Values from experiment

composition, source, band gap [eV]
"AgIn5Te8 (I-42m, UV-vis absorption)", experimental, 0.99
"AgGaSe2 (I-42d, optical absorption edge, 295 K)", experimental, 1.76